| compound | magnetic order, experimental |
|---|---|
| NiC2(SN)2 (C2/m, with ferromagnetic layers stacked antiferromagnetically, at 1.5 K, by neutron diffraction, on a powder) | antiferromagnetic |